Table 9. Bandgap of some solids
Material	Eg (eV)
rhodium triiodide	1.2
Zr4Rh2O	0
Pr2Rh3Ge5	0
Rh7B3	0